Cu₄Al₃ is a metallic conductor, and has no band gap.

The band gap of CuAlGeSe₄ is 2.25 eV.

CuSeO₃ has a wider band gap (3.9 eV) than Rb₂CuCl₂Br₂ (1.88 eV).

RbTb₂CuSe₄ and SrCu₂O₂ have band gaps of 1.62 and 3.3 eV, respectively.